Laboratory data

- Mn3Sn (P63/mmc, 773 K): Solid solubility limit of Si in Mn3Sn at 500 °C, in atomic percent of all atoms (an equilibrium solubility, not an energy; the site that Si takes is not stated): value (experimental) 0.7 at.%
- V3Si (Pm-3n, 723 K): Maximum solid solubility of Zn in A15 V3Si at 450 °C, as Zn's atomic percent in the phase (the site that Zn takes is not stated): value (experimental) 4.8 at.%
- Nb3B2 (P4/mbm): Solid solubility limit of W substituting for Nb in Nb3B2 at 1500 °C: the greatest W content of the (Nb,W)3B2 solid solution, in at.% W: value (experimental) 35 at.%
- TiCo3 (Pm-3m, polycrystal, 1273 K): Solubility limit of Ta in L1₂ Co3Ti at 1000 °C: the greatest Ta content, in at.% of all atoms, that the phase holds in equilibrium with fcc Co and Co7Ta2 (Ta mainly replaces Ti; the saturated phase is Co-rich, with about 10 at.% Ti): value (experimental) 12 at.%
- AlFe (Pm-3m, polycrystal): Approximate solid solubility of Hf in B2 FeAl: Hf content of the primary FeAl dendrites in cast Fe50Al50-nHfn alloys saturated in Hf, where the excess forms HfFe6Al6 (lattice site of Hf not determined): value (experimental) 0.5 at.%
- Ta2Co (I4/mcm, polycrystal, 1473 K): Solid solubility limit of Ti in Ta2Co at 1200 °C, as Ti's share of all atoms in the Ta2Co phase (Ti replaces Ta): value (experimental) 12 at.%
- SrSi2 (P4132, polycrystal): Approximate solubility limit of Ge on the Si sites of cubic SrSi2, above which peaks of an impurity phase appear in X-ray diffraction (ingots annealed at 800 °C): value (experimental) 6 at.%